Consider Y4AlSiNO8, which has a band gap of approximately 4.56 eV. Another example is CoCr2O4, with a band gap of about 2.5 eV. BaZr0.9999Bi0.0001O3 has a 4.9 eV band gap. With a band gap of approximately 2.1 eV, Bi2Fe4O9 is a semiconductor.